| Compound | Band gap (eV) |
|---|---|
| AgFeSe₂ | 0.23 |
| CuCr₂Se₄ | 0 |
| Na₂ZnSe₂ | 2.9 |
| CuSe₂ | 0 |
| HfS1.36Se0.64 | 1.66 |
| CrSbSe₃ | 0.7 |